HgMg2 is a metal ($E_g$ = 0 eV). ZnLu2S4 is a wide-gap material. Its band gap is 3.7 eV. The band gap of LuCu2Si2 is 0 eV, as it is metallic. What is the band gap of LuCoC2? It has none, as it is a metal. La3LuSe6's band gap is about 1.26 eV. How wide is the band gap in lutetium mononitride? It's 1.6 eV. Ir2Lu has no band gap: it is a metal. The band gap of B4LuRu4 is 0 eV, as it is metallic. Lutetium lithium fluoride (LiLuF4) is characterized by a band gap of 11.0 eV. For LuAl3, the band gap is zero.